UGa3 has a bandgap of 0 eV. It is a metal. UPt3 is a metal (E_g = 0 eV).